Take the band gap of Pb0.93Sn0.07Te to be approximately 0.16 eV.

Pb5Sb8S17 exhibits a band gap of 1.5 eV.

With a band gap of around 1.7 eV, plumbic oxide is a semiconductor.

What is the band gap of Cu2PbO2? It is 1.7 eV.

With a band gap of around 2.88 eV, lead bismuth niobate is a semiconductor.

The conduction band of PbBi4Te7 lies 0.2 eV above its valence band.